Laboratory data

compound, source, unit cell
"C10H16I4N2PbS2 (Cmce, orthorhombic Ruddlesden-Popper, low-temperature phase, 100 K)", experimental, "a = 29.045 Å, b = 8.671 Å, c = 8.684 Å"
La3SiBr3 (I4132), experimental, "a = 12.157 Å, 32.08 Å³ per atom"
"MnSi (P213, cubic B20)", experimental, a = 4.558 Å
"C3H3O2NS2 (P21/c, 293 K)", experimental, 12.61 Å³ per atom
BaSbClO2 (Cmcm), experimental, "a = 5.849 Å, b = 12.793 Å, c = 5.514 Å, 20.63 Å³ per atom"
AlTlF4 (I4/mcm), experimental, "a = 5.142 Å, c = 12.807 Å, 14.11 Å³ per atom"
"C18H19NO3 (P-1, 120 K)", experimental, 9.37 Å³ per atom
Bi2Ge0.8Si0.2O5 (Cmc21), experimental, "a = 15.605 Å, b = 5.492 Å, c = 5.382 Å"
Sr2Cr1.073Re0.927O6 (Fm-3m), experimental, a = 7.817 Å
"KH3CSO4 (P21/c, 130 K)", experimental, 11.65 Å³ per atom
"CuGaSeTe (I-42d, film)", experimental, "a = 5.825 Å, c = 11.511 Å"
"CuH8C4Br2N2O4 (C2/c, 150 K)", experimental, 11.31 Å³ per atom